Ca4Al2O6Fe2As2 is a metallic conductor, and has no band gap.

E_g(NaLa(WO4)2) = 4.07 eV.

Consider Ce4Se3O4, which has a band gap of 1.69 eV.

How wide is the band gap in Mg2SiO4? It's 8.7 eV.

Pr2TeO6 is known to have a band gap of 3.7 eV.

MnO possesses a band gap of 3.6 eV.